The bandgap is 0 eV for Sr3Ir4Sn13, 1.72 eV for Cu2BaSnSe4, 3.96 eV for Sn(IO3)4 and 4.9 eV for Gd2Sn2O7.